Some typical values of the band gap are 0 eV for ScPd₂Sn, 2.77 eV for Rb₂PdC₂, 0 eV for PuPd₃, 2.55 eV for K₂PdC₂, 0.65 eV for PdSSe and 0 eV for LaPd₂Si₂.